Pb2.2Sn0.8O4 is a semiconductor with a bandgap of approximately 2.5 eV.

CuSbPbS1.5Se1.5 is a semiconductor with a bandgap of 1.06 eV.

Tl4PbTe3 is a narrow-gap material. Its bandgap is 0.19 eV.

For Sr2PbO4, $E_g$ = 1.75 eV.

The valence and conduction bands of PbCO3 are separated by around 4.4 eV.

The accepted value for the bandgap of Na6Pb3(PS4)4 is 2.7 eV.